Measured properties

In the laboratory, La5Sn3I (P63/mcm) shows a unit cell of a = 9.673 Å, c = 6.987 Å.

In the laboratory, YMn6Sn4.14Ge1.86 (P6/mmm, 295 K) shows a unit cell of a = 5.399 Å, c = 8.68 Å.

According to lab measurements, Y3Al5O12 (Ia-3d) has a unit cell of a = 12.009 Å.

In the laboratory, KAgO (I-4m2) shows a unit cell of a = 9.893 Å, c = 5.445 Å, 22.20 Å³ per atom.

According to lab measurements, CuC5ON6H5 (P21/c, 298 K) has a unit cell of 10.86 Å³ per atom.

In the laboratory, Ti5.08Si2.776Al0.144 (P63/mcm) shows a unit cell of a = 7.471 Å, c = 5.156 Å.

According to lab measurements, H8C3S2N2 (P21/c, 293 K) has a unit cell of 10.41 Å³ per atom.

In the laboratory, Mn3Cu0.85Sn0.15N0.86 (Pm-3m, 295 K) shows a unit cell of a = 3.917 Å.

According to lab measurements, C7H9BrNS (P-1, 291 K) has a unit cell of 11.25 Å³ per atom.

According to lab measurements, YbZn2Sb2 (P-3m1, powder) has a unit cell of a = 4.444 Å.

According to lab measurements, Mg0.94Fe0.06Al0.01Si0.99O3 (Pnma, orthorhombic perovskite (Pbnm), Pbnm setting, 300 K) has a unit cell of a = 4.788 Å, b = 4.934 Å, c = 6.898 Å.

In the laboratory, La5Ge3 (P63/mcm, polycrystal) shows a unit cell of a = 8.946 Å, c = 6.893 Å.

According to lab measurements, CaCd2As2 (P-3m1) has a unit cell of a = 4.391 Å, c = 7.184 Å.

In the laboratory, GaN0.999O0.001 (P63mc) shows a unit cell of c = 5.186 Å.

According to lab measurements, BaEu2PdO5 (P4/mbm) has a unit cell of a = 6.636 Å, c = 5.885 Å, 14.40 Å³ per atom.

According to lab measurements, H11RhC6NClO2 (P-1, 180 K) has a unit cell of 11.19 Å³ per atom.